For InAs0.4Sb0.6, Eg = 0.1 eV.

How wide is the forbidden gap in CuIn₅Te₈? It's 0.94 eV.

AgIn(WO₄)₂ is characterized by a forbidden gap of approximately 3.12 eV.

InAs0.66P0.34 possesses a forbidden gap of about 0.7 eV.

InMo₆Se₈ is a metal, with no forbidden gap.

For In0.91Ga0.09As, the forbidden gap is approximately 0.47 eV.